Cs2Ga2Se5 possesses a band gap of 2.08 eV. For GaAs0.25Sb0.75, the band gap is approximately 0.68 eV. CdGa2O4 is a wide-gap material whose band gap is 3.5 eV. RbGaGeS4 is known to have a band gap of around 3.26 eV. The accepted value for the band gap of CuGa3S5 is around 2.4 eV. CuAl0.5Ga0.5Se2 (Eg = 2.21 eV) is a semiconductor.